Bi0.6Dy0.4VO4 is a semiconductor whose band gap is 2.62 eV.

Take the band gap of BaAlBO₃F₂ to be 7.52 eV.

Consider NaIn0.9Fe0.1O2, which has a band gap of approximately 2.8 eV.

With a band gap of 3.3 eV, barium bismuth titanate is a wide-gap material.